Experimental results

composition, source, ordered moment [μB]
"SrCoO2.5 (Ima2, give or take 0.13, the larger of two, on the octahedral site, at 10 K, by neutron diffraction, on a powder, for Co)", measured, 3.12
"Cu0.9909Zn0.0091GeO3 (Pmma, for Cu)", measured, 0.1
"NiBr2 (R-3m, for Ni)", measured, 2
"Mn3Fe2Si3 (P63/mcm, for Fe, 20 K)", measured, 0.89
"KMnSb (P4/nmm, powder, for Mn, 11 K)", measured, 4
"HoTiGe (P4/nmm, powder, for Ho, 2 K)", measured, 10
"CoTiO3 (R-3, at 1.5 K, by neutron diffraction, on a powder, for Co)", measured, 3.08
"Nd2Ir2O7 (Fd-3m, powder, pyrochlore, for Nd)", measured, 2.4
"CeAs (Fm-3m, for Ce)", measured, 0.8
"GaV4S8 (R3m, the larger of two sites' moments, at 1.5 K, by neutron diffraction, on a powder, for V)", measured, 0.3
"Er2Ti2O7 (Fd-3m, cubic pyrochlore, for Er, 0.3 K)", measured, 3.25
"Fe0.7Co0.3Pt (P4/mmm, 22 nm, L1_0 ordered, for Fe, 300 K)", measured, 2.45
"Co3PdN (Pm-3m, film, for Co)", measured, 1.2
"Ba2MnTeO6 (Fm-3m, powder, for Mn, 2.1 K)", measured, 4.34
"Cr0.878Fe0.122 (Im-3m, for Cr, 4.2 K)", measured, 0.37
"Na0.8FeAs (P4/nmm, for Fe)", measured, 0.13